Laboratory data

composition	value (experimental) [A]
LaGaO3 (R-3c, powder, 1140 K): Lattice constant c (hexagonal axes) of high-temperature rhombohedral R-3c LaGaO3 with 27% of La replaced by Nd, measured at 1140 K; the value itself, not a change, and it includes thermal expansion	13.481
SrFe2Se2O (Pmmn, powder, 10 K): Fe-S bond length along the spin ladder at 10 K with all Se replaced by S (SrFe2S2O); the same Fe-Se bond in SrFe2Se2O is 2.536 A	2.4
CeO2 (Fm-3m): La-O nearest-neighbour bond length in CeO2 with 5% of the Ce replaced by La	2.46
TiS (R-3m): Lattice constant a of TiS in the NiAs-type (P63/mmc) form, rather than the R-3m form	3.299
ReB2 (P63/mmc, powder, 298 K): Lattice constant a under a hydrostatic pressure of 8.6 GPa at 25 degC, measured on decompression (2.8991 A at ambient pressure)	2.8764
AlF3 (R-3c, powder, 295 K): Hexagonal lattice constant a of α-AlF3 compressed to 1.4 GPa, down from 4.9295 Å at ambient pressure	4.877
Al2O3 (C2/m, powder): Mean cation-oxygen bond length at the 6-fold (octahedral) site, averaged over Al and Ga, in monoclinic Al1.3Ga0.7O3 (35% of Al replaced by Ga); it lengthens with Ga content, to 2.005 A at 90% Ga	1.944
YGa2 (P6/mmm, powder): Lattice constant c of the ambient AlB2-type phase under a hydrostatic pressure of 6.32 GPa, at the onset of the isostructural transition (4.094 A at zero pressure)	3.92
FeSi (P213, film): Cubic lattice constant (one formula unit per cell) that FeSi takes in the CsCl (B2) structure in place of its usual P213 (B20) structure, in thin epitaxial films on Si(111) at ambient pressure	2.77
CdI2 (R3m, 4-layer polytype): Lattice constant c of CdI2 in the P63mc (4H) stacking, spanning two I-Cd-I layers; the value for that phase itself, not a difference from R3m	13.73
PdSe2 (Pbca, powder, 295 K): In-plane lattice constant a at a hydrostatic pressure of 2.3 GPa, down from 5.7452 A at ambient pressure	5.7341
Co2Si (Pnma, polycrystal): Metal-metal bond length in the chains running along a, with half of the Co replaced by Ni (CoNiSi, chain site assigned to Co); it is 2.49 A in undoped Co2Si	2.54
La2NiO4 (Cmce, film, 12 nm, 300 K): Lattice constant along the long stacking axis, normal to the NiO2 planes, at nominally 0.0% biaxial strain in those planes (on LSAT, pseudo-tetragonal a = 3.868 Å, equal to the source's bulk value)	12.69
Ga2O3 (C2/m, (100) face): Approximate outward displacement (toward the vacuum, positive) of the topmost tetrahedral Ga atom from its bulk position at the B-terminated (100) surface	0.04
TaAlO4 (C2/m): Lattice constant c of the orthorhombic Pbcn polymorph of AlTaO4 (alumotantite, 4 formula units per cell); the value for the Pbcn phase itself, not a difference from C2/m	4.775
BN (F-43m, 295 K): Lattice constant of cubic BN at 295 K under a quasi-hydrostatic pressure of 101.6 GPa, down from 3.6152 Å at zero pressure	3.3989